InAs possesses an energy gap of 0.36 eV.

Hf₂InC is a metal (E_g = 0 eV).

E_g(TlInTe₂) = 0.86 eV.

InTe is a narrow-gap material. Its energy gap is about 0.22 eV.

LiInSe₂ is characterized by an energy gap of around 2.86 eV.

The valence and conduction bands of Ga0.5In0.5As are separated by around 0.72 eV.